CeRu2Ge2 is a metal, with no band gap.

Ce5Si3 has no band gap: it is a metal.

Ce is a metallic conductor, and has no band gap.

Ce2S3 possesses a band gap of 2.0 eV.

CePd5Al2 has no band gap: it is a metal.

CeIr2 has no band gap: it is a metal.

Ce4Si3S12's band gap is around 2.38 eV.

CeNi is metallic, so its band gap is 0 eV.

Ce3Pt3Sb4 is known to have a band gap of 0.08 eV.

The band gap of CeFe9Si4 is 0 eV, as it is metallic.